The bandgap is 2.71 eV for InI3 (P21/c), 2.28 eV for cadmium thioindate, 1.68 eV for Ag2In2SiSe6, 2.9 eV for Zn2In2O5, 0.58 eV for Ga0.877In0.123As0.112Sb0.888, 3.05 eV for LiBa2InS4, 1.08 eV for PbIn6Te10, 0 eV for TmIn3, 0 eV for In2Mo15Se19 and 1.02 eV for CuIn0.88Ga0.12Se2.